Values from experiment

compound	unit cell (measured)
Cd0.925Zn0.075S (P63mc)	a = 4.126 Å, c = 6.672 Å
YB4Ru4 (I41/acd)	a = 7.448 Å, c = 15 Å, 11.56 Å³ per atom
CsPbBr0.6Cl2.4 (Pnma)	a = 7.983 Å, b = 11.35 Å, c = 7.983 Å
Dy4RuMg (F-43m, powder)	a = 13.672 Å
Li2Se (Fm-3m, powder, 293 K)	a = 5.999 Å
KAuSe5 (Ibam)	a = 8.625 Å, b = 11.293 Å, c = 16.425 Å, 28.57 Å³ per atom
Re0.4Os0.6 (P63/mmc)	a = 2.745 Å, c = 4.349 Å
Cr2B3 (Cmcm, powder)	a = 3.018 Å, b = 18.13 Å, c = 2.951 Å
Ba3W2O9 (R-3c)	a = 10.136 Å, c = 13.968 Å, 14.80 Å³ per atom
NaTi2SiH4O9 (P42/mcm)	a = 7.88 Å, c = 11.953 Å, 10.91 Å³ per atom
Cs2NiAg2H4C6S6N6O2 (P21/c, 293 K)	18.75 Å³ per atom
KNaTe (Pnma)	a = 8.521 Å, b = 5.134 Å, c = 9.265 Å, 33.78 Å³ per atom